Measured properties

composition	unit cell (experimental)
HfTiTe4 (P2/m)	c = 6.578 Å